Table 7. Band gap of some solids
Material	$E_g$ (eV)
BaSrTa₂(NO₂)₂	1.95
ErMnO₃	1.6
SnPbO₃	2.8
CeTi₂O₆	2.7
Ni₃TeO₆	2.6
La₂Ti₂O₇	3.8
Tb₄O₄Se₃	1.38
MgNb₂O₆	4.2
ZnSb₂O₆	3.38
YRuO₃	0.07